Laboratory data

| composition | value [A], lab-measured |
|---|---|
| Sb4Cl2O5 (P21/c, 293 K): Sb-Br distance when all Cl is replaced by Br (isostructural end member Sb4O5Br2, not a dilute dopant), longer than the Sb-Cl distance of 2.94 Å in Sb4O5Cl2 | 3.004 |
| GaAs (F-43m, film): Fe-As nearest-neighbour bond length around Fe on the Ga site in GaAs with 1.5% of Ga replaced by Fe (fitted coordination 3.6); shorter than the host Ga-As bond of 2.45 Å | 2.41 |
| As2Se3 (P21/c): Long in-layer lattice repeat (a of the P21/n cell, beta near 90 degrees) with S on 24% of the Se sites, As2.04Se2.25S0.71; shorter than the 12.0774 A of pure As2Se3 | 11.934 |
| Sn4Pd (Ccce, powder, (Ccca setting, 295 K): Shorter in-layer lattice constant c (Ccca setting with b the stacking axis) under a hydrostatic pressure of 44.5 GPa, not biaxial strain; it shrinks from 6.369 Å at 0.5 GPa | 5.832 |
| FeSe (P63/mmc, (Pnma setting, 300 K): Lattice constant b (Pnma setting) of FeSe in the orthorhombic MnP-type structure, a distortion of the NiAs-type (P63/mmc) one, at 8.1 GPa and 300 K; the value itself, not a difference | 3.457 |
| MgF2 (P42/mnm): Lattice constant a at ambient conditions of the alpha-PbO2-type (Pbcn) phase made from rutile-type MgF2 at high pressure and temperature | 4.59 |
| LiFeAs (P4/nmm, powder, 6.5 K): Lattice constant a of LiFeAs at 6.5 K in its observed state without magnetic order (no magnetic Bragg scattering, no structural distortion); the value itself, not a change | 3.7698 |
| CaFe(SiO3)2 (C2/c, powder, 1.4 K): Fe-Fe distance between neighbouring chains (antiparallel spins) in the antiferromagnetic state at 1.4 K; magnetic ordering shortens it, from 5.733 A near the Néel temperature | 5.716 |